Table 7. Band gap of some solids
Material	Eg (eV)
Pd₂Se	0
Bi₂Pd	0
Pd	0
Pm	0
PrFeO₃	1.99
PrScO₃	4.74